| Material | E_g (eV) |
|---|---|
| samarium metal | 0 |
| RbSmGeSe4 | 2.2 |
| samarium orthoferrite | 2.06 |
| samarium sesquitelluride (Sm2Te3) | 0.7 |